Another example is Li0.8Zn0.2Ge1.8Ga0.2N3, with a band gap of about 3.54 eV.

The valence and conduction bands of Cs₂ZnSn₃Se₈ are separated by approximately 2.12 eV.

Cu2ZnSn0.5Si0.5S4 ($E_g$ = 1.7 eV) is a semiconductor.

In₂O₃(ZnO)₃ is known to have a band gap of 2.6 eV.

$E_g$(Na₂ZnSnS₄) = 3.1 eV.

The band gap of ZnSc₂S₄ is about 2.1 eV.

The band gap of CsZnHoTe₃ (2.12 eV) is narrower than that of InGaZn₉O₁₂ (3.02 eV).

Consider zinc orthogermanate, which has a band gap of about 4.68 eV.

YbCu₂Ge₂ is metallic, so its band gap is 0 eV.